Another example is SrS, with a forbidden gap of 4.1 eV. It takes 2.3 eV to lift an electron across the forbidden gap of La3GaS5O. E_g(Al2S3) = 4.1 eV. For Na2SrSnS4, the forbidden gap is 3.12 eV. K2ZnS2 is characterized by a forbidden gap of 3.9 eV. Dy3GaS6 has a forbidden gap of around 2.8 eV. Sb2S3 possesses a forbidden gap of approximately 1.7 eV. LiBa2InS4 exhibits a forbidden gap of about 3.05 eV. SnS1.74Se0.26 is a semiconductor. Its forbidden gap is approximately 1.92 eV. Take the forbidden gap of KBi3S5 to be approximately 1.26 eV.